| Material | Band gap (eV) |
|---|---|
| BaSrZnWO₆ | 3.5 |
| NaVO₃ | 3.1 |